The bandgap of CaSi2 is 0 eV, as it is metallic.

Ca2MgSi2O7 is an insulator whose bandgap is 7.0 eV.

CaLa2Ti3O10 possesses a bandgap of about 3.4 eV.

For CaNi2, the bandgap is zero.

The bandgap in CaIn2S4 amounts to 1.98 eV.

Another example is Ca2CuO3, with a bandgap of 1.7 eV.